It takes approximately 0.28 eV to lift an electron across the band gap of AgPbBiTe3. For Cu0.68Ag0.3InTe2, $E_g$ = 0.9 eV. The band gap is 2.76 eV in AgZnPS4, against 2.12 eV in CsZnAgS2. The band gap in AgSbS2 amounts to 1.72 eV. The band gap of KAg3Se2 is 1.0 eV. How wide is the band gap in AgBr0.75I0.25? It's 2.45 eV. Cs2TiAg2S4 possesses a band gap of 2.44 eV. K2Ag2GeSe4 is characterized by a band gap of around 2.0 eV. AgHgPS4 is a semiconductor. Its band gap is about 2.63 eV.